Reported measurements

| formula | value [(ΔR/R) per unit strain], experimental |
|---|---|
| Ti (P63/mmc, polycrystal): Gauge factor (ΔR/R per unit lengthwise strain) of a commercial-purity Ti wire stretched uniaxially, not biaxially, from 0 to 1% total strain. Positive means that resistance rises in tension. It is for resistance, so it includes the wire's change of shape as well as that of its resistivity | 0.17 |